| Crystal | Band gap (eV) |
|---|---|
| SrTi(PO4)2 | 3.6 |
| Sr2ZnSn2OS6 | 3.52 |
| Sr2Si5N8 | 4.68 |
| SrPt2Bi2 | 0 |
| Sr3V2O8 | 3.75 |
| SrPd3O4 | 0.22 |
| SrCd2P2 | 1.29 |
| SrLaCuS3 | 1.86 |
| Sr2GaSbO6 | 3.83 |
| Sr3BiN | 0.89 |